Sr2InSbO6
Band gap: 4.2 eV

cadmium(II) oxide
Band gap: 0.84 eV